The forbidden gap is 3.8 eV for BYNO (Ba2YNbO6), 1.7 eV for YVO3, 7.5 eV for caesium lithium yttrium chloride, 1.14 eV for yttrium sesquichloride (Y2Cl3), 7.5 eV for yttrium aluminum borate (YAl3(BO3)4) and 6.69 eV for yttrium oxyorthosilicate (Y2SiO5).